Table 5. Gap of some solids
Material	$E_g$ (eV)
lead(IV) oxide	1.7
vanadium pentoxide (V2O5)	2.24
Rb1.56Ni0.78Ti7.22O16	2.45
ScCuCa0.03O2	3.9